CeV₂BiO₈ has a band gap of 1.69 eV. Consider Bi₂Mo₂O₉, which has a band gap of 3.1 eV. Take the band gap of BiOCl to be about 3.22 eV. Another example is BiCuSO, with a band gap of approximately 1.07 eV. The valence and conduction bands of ZnBi₁₂O₂₀ are separated by 2.69 eV. Au₂Bi is a metallic conductor, and has no band gap.